C16H22Br6F2N2Sn
Bandgap: 2.58 eV

H2O
Bandgap: 7.4 eV

Ca5Bi2(NH)2
Bandgap: 0.94 eV

U3F12(H2O)
Bandgap: 3.8 eV